Reported measurements

Measurements on C5H8O5N12 (P-1, 296 K) yield a unit cell of 9.9 Å³ per atom.

Measurements on CaCoP2O7 (P-1) yield a unit cell of 11.7 Å³ per atom.

By experiment, one obtains for Sr0.5Ca0.5WO4 (I41/a, 295 K) a unit cell of a = 5.33 Å, c = 11.68 Å.

Measurements on Pd(Se3Br)2 (P-1) yield a unit cell of a = 4.39 Å, b = 7.61 Å, c = 7.99 Å.

By experiment, one obtains for Ca0.9Sr0.1TiGeO5 (P21/c, 298 K) a unit cell of c = 7.16 Å.

Measurements on PRh2 (Fm-3m) yield a unit cell of a = 5.5 Å, 13.9 Å³ per atom.

By experiment, one obtains for H6C2N2O (P21/c, 100 K) a unit cell of 8.2 Å³ per atom.

By experiment, one obtains for C5H9NO6S (P-1, 295 K) a unit cell of a = 5.67 Å, b = 9.01 Å, c = 9.77 Å.

By experiment, one obtains for CuAu3 (Pm-3m) a unit cell of a = 3.98 Å, 15.8 Å³ per atom.

By experiment, one obtains for NaAlH2CO5 (Imma) a unit cell of a = 5.58 Å, b = 6.76 Å, c = 10.43 Å, 9.8 Å³ per atom.

Measurements on PrCd2 (P6/mmm) yield a unit cell of a = 5.04 Å, c = 3.46 Å.

By experiment, one obtains for Zn10.63Co2.34 (I-43m, 293 K) a unit cell of a = 8.96 Å.

Measurements on AgC6O2N2H5S (P212121, 298 K) yield a unit cell of a = 5.07 Å, b = 7.3 Å, c = 20.24 Å, 11.0 Å³ per atom.

Measurements on Cs2CuCl2.2Br1.8 (I4/mmm, tetragonal layered, 4 K) yield a unit cell of a = 5.22 Å, c = 16.65 Å.

Measurements on TiF3 (R-3c) yield a unit cell of a = 5.43 Å, c = 13.64 Å, 14.5 Å³ per atom.

By experiment, one obtains for Sr3LaMn2O8 (I4/mmm, 295 K) a unit cell of a = 3.86 Å, c = 12.42 Å.

By experiment, one obtains for NH4Sc(HPO4)2 (P21/c, 295 K) a unit cell of a = 5.32 Å, b = 8.87 Å, c = 14.79 Å.

Measurements on C9H6BrO (P21, 120 K) yield a unit cell of 11.0 Å³ per atom.

Measurements on CaTaO2N (Pnma) yield a unit cell of a = 5.62 Å, b = 7.9 Å, c = 5.55 Å.

By experiment, one obtains for Ti6O11 (P-1) a unit cell of b = 7.13 Å.

By experiment, one obtains for Li2GeAu (F-43m) a unit cell of a = 6.17 Å.

Measurements on BaB2O4 (R3c, 98 K) yield a unit cell of a = 12.58 Å, c = 12.65 Å, 13.7 Å³ per atom.

By experiment, one obtains for UClN (P4/nmm) a unit cell of a = 3.98 Å, c = 6.81 Å.

Measurements on YAgSn (P63mc, polycrystal) yield a unit cell of a = 4.68 Å, c = 7.37 Å.